{"formula": "LiMn2O4 (Fd-3m, the activation energy of tracer diffusion, below 600 °C, by neutron radiography, for Li)", "source": "measured", "migration barrier [eV]": 0.52}
{"formula": "Li2BH6N (R-3, of conduction, which may include making the defects, on a ball-milled sample, for Li)", "source": "measured", "migration barrier [eV]": 0.66}
{"formula": "Li4Pt3Si (R32, for exchange between the two lithium sites, above 300 K, by ⁷Li nuclear magnetic resonance, for Li)", "source": "measured", "migration barrier [eV]": 0.52}